Take the bandgap of Ru₂Si₃ (orthorhombic) to be approximately 1.08 eV. The bandgap of RuSiTa is 0 eV, as it is metallic. What is the bandgap of RuAs₂? It is 0.8 eV. How wide is the bandgap in TiSiRu₂? It's around 0.24 eV. What is the bandgap of Ru₂Sc? It has none, as it is a metal. What is the bandgap of B₄Ru₄Sc? It has none, as it is a metal.